Another example is Bi2Mo2O9, with a bandgap of 3.1 eV.

With a bandgap of approximately 3.04 eV, NaBi3O4Cl2 is a wide-gap material.

Sr3BiN (Eg = 0.89 eV) is a semiconductor.

Cs3(Sb0.43Bi0.57)2Br9 exhibits a bandgap of 2.11 eV.

For Ge(BiTe2)2, the bandgap is approximately 0.2 eV.

The conduction band of Bi4Cl3IO4 lies approximately 2.24 eV above its valence band.